Laboratory data

formula & method & value [layers] \\
\hline
InSe (P63/mmc, nanostructure, 16 layers, 4 K): Greatest thickness at which exfoliated beta-InSe was found to have an indirect band gap: 16 layers. The gap turns from indirect to direct as thickness rises from 16 to 20 layers, as inferred from a more than tenfold rise in photoluminescence intensity and from its decay times & experiment & 16 \\